Band-gap energy
- Ir2La: 0 eV
- sodium iridate (Na2IrO3): 0.42 eV
- CeIrSi3: 0 eV
- UIr3B2: 0 eV
- Zr2Ir: 0 eV
- La3Ir4Sn13: 0 eV
- potassium vanadium trioxide: 3.1 eV
- potassium chloride (KCl): 8.5 eV
- K2EuGeSe5: 1.84 eV
- potassium graphitide (KC8): 0 eV